Rh3Si5Y2 is a metallic conductor, and has no band gap.

YPd3 is metallic, so its band gap is 0 eV.

Y5Si3 has a band gap of 0 eV. It is a metal.

Y2SiO5's band gap is 6.69 eV.

Y3Ga5O12 is characterized by a band gap of 6.6 eV.

YSi is a metallic conductor, and has no band gap.

The band gap of Y2O3 is 5.6 eV.

YOF exhibits a band gap of 7.2 eV.

Y6Ge2.5S14 is a semiconductor with a band gap of approximately 1.71 eV.

The band gap of YRuO3 is around 0.07 eV.